| Material | Eg (eV) |
|---|---|
| Y₂Rh₃Sn₅ | 0 |
| PuRh₂ | 0 |
| Sc₃Rh | 0 |
| LuRhO₃ | 2.2 |
| TiRh₃ | 0 |
| AsRh | 0 |
| RhSeCl | 1.4 |
| GdRh₂Si₂ | 0 |
| Pr₂Rh₃Ge₅ | 0 |
| ZnRh₂O₄ | 2.2 |